[lab-measured] Si2W (I4/mmm, film, 1273 K): Solid solubility limit of arsenic in WSi2 at 1000 °C (maximum dissolved As concentration), estimated from the dopant redistribution in an annealed WSi2 film on polycrystalline silicon: value = 1.6 10^19 atoms/cm3